It takes approximately 2.0 eV to lift an electron across the energy gap of LiEuPSe₄.

The energy gap of ZnP₂ (P41212) is 2.21 eV.